Another example is C4H4N6O5, with a band gap of 2.45 eV. CaTaO2N's band gap is around 2.4 eV. The band gap is 1.7 eV in Th3N4, against 1.6 eV in Ca2ZnN2. Li3N is a semiconductor with a band gap of 2.2 eV. For CuNbN2, Eg = 1.3 eV. How wide is the band gap in CuN3? It's approximately 4.17 eV. MnZn(GeN2)2 has a 2.6 eV band gap. Ga0.999Eu0.001N is a wide-gap material. Its band gap is approximately 3.39 eV. LaTaON2 has a 2.0 eV band gap.